Ca₃AlSb₃ is a semiconductor whose band gap is 0.65 eV.

Ca₂Sb₂O₇ is known to have a band gap of around 4.02 eV.

With a band gap of about 1.91 eV, C₈H₂₂N₂OBi₂I₈ is a semiconductor.

ThPd₂B₂C is metallic, so its band gap is 0 eV.

Eg(C₄H₁₉Cs₁₉Hg₇N₄Se₁₉) = 2.1 eV.

With a band gap of 4.4 eV, PbCO₃ is a wide-gap material.